Consider Cs2SnCl2.57Br3.43, which has a band gap of 3.51 eV. The accepted value for the band gap of CuBr is approximately 2.99 eV. Another example is Cs2PtBr6, with a band gap of approximately 1.88 eV. BiBr0.5I0.5 is a narrow-gap material with a band gap of 0.1 eV.